Consider LaSeF (P4/nmm), which has a band gap of 2.2 eV. SnSe0.8Te0.2 is a semiconductor whose band gap is about 0.6 eV. Consider Y4O4Se2.83, which has a band gap of about 1.28 eV. The band gap of CsCe2CuSe4 is about 1.55 eV.